Table 1. Forbidden gap of some solids
Material	$E_g$ (eV)
scandium(III) phosphate	7.2
Ba₂ScTaO₆	4.66